Li2Ga2GeS6 is known to have a band gap of 3.51 eV. Rh2Ga9 is a metallic conductor, and has no band gap. HgGa2S4's band gap is 2.84 eV. LiGaTe2 possesses a band gap of about 2.31 eV. Ga0.25Al0.75As is a semiconductor with a band gap of 2.0 eV. How wide is the band gap in GaTaO4? It's 4.61 eV.